The gap of LiEuPSe₄ is approximately 2.0 eV. The gap of Li0.9Zn0.1Ge1.9Ga0.1N3 (3.72 eV) is narrower than that of Li0.062Ni0.938O (3.89 eV). LiRh is a metallic conductor, and has no gap.